The bandgap is 2.6 eV for Ni₃TeO₆, 6.2 eV for KNiF₃, 0 eV for Ni₃Al and 4.74 eV for Ni₃(PO₄)₂.